| Material | $E_g$ (eV) |
|---|---|
| Mn3Sn | 0 |
| Y2Rh3Sn5 | 0 |
| Rb2Hg3Sn2S8 | 2.4 |
| SrNiSn3 | 0 |
| Si0.096Ge0.882Sn0.022 | 0.74 |
| Li2CoSnS4 | 2.42 |
| Cu2HgSnSe4 | 0.17 |
| CsSnCl0.3Br2.7 | 1.87 |
| NaSnP | 0.95 |
| Li2CoSn3S8 | 1.36 |